It takes 5.6 eV to lift an electron across the band gap of Y2O3.

For YVSe2O8, E_g = 2.7 eV.

YSe is a metallic conductor, and has no band gap.

Re2Y is a metal, with no band gap.

YN is characterized by a band gap of 1.5 eV.

The band gap of Pt2Si2Y is 0 eV, as it is metallic.

Pt2Y3 has a band gap of 0 eV. It is a metal.

YPt2B2C has no band gap: it is a metal.

YC2 is a metal (E_g = 0 eV).

Y0.667Cu3Ti4O12 (E_g = 1.8 eV) is a semiconductor.